Some typical values of the band gap are 7.0 eV for ZnF2, 3.28 eV for Ag2ZnSiS4, 1.15 eV for ZnGeAs2, 3.06 eV for K2Mg0.5Zn2.5Se4, 0.37 eV for CeZn3P3 and 1.6 eV for Sr(ZnN)2.